LaSi₁₀ is a metal, with no band gap. La₃Ge₂S₈I is a wide-gap material with a band gap of around 3.1 eV. LaOBr is characterized by a band gap of 5.35 eV. The band gap of La₃Ni₂B₂N₃ is 0 eV, as it is metallic. Ir₂La is metallic, so its band gap is 0 eV. Ir₃La is a metal (Eg = 0 eV).